| compound | bulk modulus [GPa], experimental |
|---|---|
| Zn1.92Ti1.04O4 (Fd-3m) | 156 |
| LiF (Fm-3m, B1 (rock salt)) | 64 |
| HC2N3 (Cmc21, powder) | 258 |
| La2Sn2O7 (Fd-3m, powder) | 183 |
| Mg2GeO4 (Pnma, powder) | 125 |
| Fe0.71Ni0.29 (Fm-3m, 298 K) | 112 |
| Ca3Al2(SiO4)3 (Ia-3d) | 167 |
| LaTe (Fm-3m) | 55 |
| Sb2Se3 (Pnma, powder) | 30 |
| Cs2TeBr6 (Fm-3m, powder) | 14 |
| Zn(CN)2 (Pn-3m, powder, cubic, head-to-tail disordered cyanide, 200 K) | 36 |
| ZrO2 (P21/c, powder, 298 K) | 159 |
| Ni2B (I4/mcm, powder) | 237 |
| Fe2O3 (Pna21, nanostructure, epsilon, orthorhombic) | 173 |
| RuB (P-6m2, powder) | 261 |
| Mn(OH)2 (P-3m1, powder, CdI2-type layered hydroxide) | 37 |